Experimental results

GaSb (F-43m): Third-order elastic constant C123 of GaSb: change of the stiffness C12 per unit Lagrangian strain along the third cube axis (tensile positive; negative means tension softens it). It is one of the cubic terms of the strain energy under a [110] uniaxial stress, not the whole [110] response. Uncertainty 29 GPa by measurement -> value -44 GPa
BN (R3m, powder): Zero-pressure bulk modulus of BN in the P63/mmc structure (hBN) from hydrostatic compression at room temperature; the value of that phase itself, not a difference from R3m by measurement -> value 27.4 GPa